trieuropium tetrasulfide (Eu₃S₄)
Band gap: 1.7 eV

EuGePt
Band gap: 0 eV

EuV₂BiO₈
Band gap: 2.64 eV

Eu(CdP)₂
Band gap: 1.23 eV